Measured properties

Li0.12Co0.88O (Fm-3m, disordered rock-salt, 300 K): B0', third-order Birch-Murnaghan fit to measured volumes | experimental | value 6.54 1
Au (Fm-3m, nanostructure, 135 nm, 295 K): Longitudinal gauge factor (ΔR/R)/ε of a polycrystalline gold strip, 135 nm thick and 120 nm wide, at room temperature under a strain of up to about 1e-5 along the current (uniaxial, not biaxial) oscillating at about 4 MHz, the lowest frequency measured (it rose to about 15 at 36 MHz). Positive means that tension raises the resistance. It includes the change of the strip's shape (1 + 2ν) as well as of its resistivity | experimental | value 3.6 1
KF (Fm-3m): Lattice-relaxation energy of the optically excited F centre in KF (a neutral F vacancy holding one electron) as a fraction of its optical absorption energy, Huang-Rhys factor times phonon energy over absorption energy; positive means energy released on relaxing | experimental | value 0.189 1
MgSO4 (Cmcm, powder, 295 K): Pressure derivative of the bulk modulus, K' = dK/dP (positive: stiffens under pressure), of alpha-MgSO4, from a third-order Birch-Murnaghan fit to only three volumes between 0 and 6.36 GPa at room temperature (no uncertainty available) | experimental | value 5.9 1